Cu6PS5Cl is a semiconductor. Its band gap is 2.22 eV.

CuS2 is a metallic conductor, and has no band gap.